Measured properties

Ni4N (Pm-3m, film) was studied experimentally, and its unit cell equals a = 3.77 Å.

Fe1.04Te0.73Se0.27 (P4/nmm) was studied experimentally, and its unit cell equals a = 3.809 Å, c = 6.163 Å.

As measured, C8S3N4 (P21/c, 150 K) is found to have a unit cell of 15.92 Å³ per atom.

As measured, Ni0.5Co0.5S2 (Pa-3) is found to have a unit cell of a = 5.6 Å.

As measured, C17H14S2 (Cc, 300 K) is found to have a unit cell of 10.52 Å³ per atom.

Ca0.937Fe0.063O (Fm-3m) was studied experimentally, and its unit cell equals a = 4.791 Å.

C19H16N2OS (P1, 100 K) was studied experimentally, and its unit cell equals 9.97 Å³ per atom.

As measured, Sb4P4H12N2O19 (P-1, 298 K) is found to have a unit cell of 11.53 Å³ per atom.

C3H10O3NCl (P212121, 150 K) was studied experimentally, and its unit cell equals a = 6.192 Å, b = 9.929 Å, c = 11.759 Å, 10.04 Å³ per atom.

BiFe0.9Cu0.1O3 (R3c, nanostructure) was studied experimentally, and its unit cell equals a = 5.57 Å, c = 13.863 Å.

As measured, CoCl2 (R-3m, monolayer, monolayer, Co layer sandwiched between two Cl layers, 4 K) is found to have a unit cell of a = 3.54 Å.

P2Os (Pnnm) was studied experimentally, and its unit cell equals a = 5.101 Å, b = 5.902 Å, c = 2.918 Å, 14.64 Å³ per atom.

As measured, C3H4O2N2 (Cc, 290 K) is found to have a unit cell of 9.28 Å³ per atom.

As measured, C5H2Cl3N (C2/c, 100 K) is found to have a unit cell of 14.72 Å³ per atom.

HIO3 (P212121) was studied experimentally, and its unit cell equals a = 5.545 Å, b = 5.883 Å, c = 7.743 Å, 12.63 Å³ per atom.

As measured, DyCoC6N6O4 (Cmcm, 300 K) is found to have a unit cell of a = 7.304 Å, b = 12.649 Å, c = 13.368 Å, 17.15 Å³ per atom.